Measured properties

- LiBH8C4O3F4 (P212121, 110 K): unit cell (measured) a = 5.173 Å, b = 11.741 Å, c = 13.35 Å, 9.65 Å³ per atom
- HoCoC2 (Amm2, polycrystal, 295 K): unit cell (measured) a = 3.516 Å, b = 4.509 Å, c = 6.026 Å
- CoCN2 (P63/mmc, 293 K): unit cell (measured) c = 9.39 Å
- HoIn5Co (P4/mmm): unit cell (measured) a = 4.547 Å, c = 7.411 Å, 21.89 Å³ per atom